Take the gap of CsGaSe3 to be 2.17 eV.

Cs3BAs2 is a semiconductor whose gap is 1.8 eV.

The accepted value for the gap of cesium nickel chloride is around 3.51 eV.

With a gap of approximately 1.42 eV, CsCuZrS3 is a semiconductor.